How wide is the band gap in MoWS4? It's about 1.4 eV.

Pb2VO2(SeO3)2Cl is a semiconductor whose band gap is approximately 2.41 eV.

For VC0.5, the band gap is zero.

VI3 is known to have a band gap of 0.7 eV.